Ca3Fe2Cl2O5 is a semiconductor whose band gap is 2.08 eV.

Sr2FeGe2S6O is characterized by a band gap of 2.24 eV.